## MnPt3 (Pm-3m, film, 295 K): Approximate Cr fraction x in ordered Mn(1-x)Cr(x)Pt3 at which the room-temperature saturation magnetization, falling from that of MnPt3 as Cr is added, reaches almost zero before rising again (Cr moments antiparallel to Mn)
Measured results
value: 0.58 Cr fraction x on the Mn site